Values from experiment

compound & method & Young's modulus [GPa] \\
\hline
TiC (Fm-3m) & experiment & 460 \\
Ta0.13V0.87C (Fm-3m) & experiment & 447 \\
Ni0.864W0.136 (Fm-3m) & experiment & 242 \\
Zr2.025Ni2Sn0.975 (P42/mnm, 99.1% dense, 295 K) & experiment & 186 \\